What is the energy gap of BiPdSe? It has none, as it is a metal.

Bismuth selenobromide is a semiconductor. Its energy gap is 1.5 eV.